| Compound | E_g (eV) |
|---|---|
| NdSF | 2.6 |
| lithium fluoride | 13.7 |
| LaFS0.51Se0.49 | 2.35 |
| Sn3PO4F3 | 4.31 |
| Nb3O7F | 3.39 |
| manganese difluoride | 9.0 |
| nickelous fluoride | 9.0 |
| barium copper sulfur fluoride (BaCuSF) | 3.2 |
| RbCdCO3F | 5.35 |
| iron diarsenide | 0.2 |